The valence and conduction bands of SrCuO2 are separated by about 1.42 eV. The accepted value for the bandgap of Sr2InSbO6 is about 4.2 eV. The bandgap in SrCd2P2 amounts to 1.29 eV. The accepted value for the bandgap of SrTiN2 is 1.63 eV. Consider SrP2, which has a bandgap of around 1.3 eV. Sr0.95Ti0.95Cu0.05O3 has a 3.27 eV bandgap.